Table 5. Band gap of some solids
Material	Eg (eV)
Pb5(VO4)3Cl	2.99
Cd(SbO3)2	3.48
PbFe0.5Nb0.5O3	2.67
CsLa2Ti2NbO10	3.85
K2Cd(SeO3)2	4.77
Li2Ti6O13	3.52